Another example is K0.8Ti1.73Li0.27O4, with a band gap of about 3.79 eV.

Cu₃TiO₄ has a band gap of 2.15 eV.